DyMo₆Se₈ is a metal, with no bandgap. What is the bandgap of DyV₂BiO₈? It is 2.66 eV. The valence and conduction bands of dysprosium vanadate (DyVO₄) are separated by about 3.72 eV. DyMo₆S₈ is a metal, with no bandgap.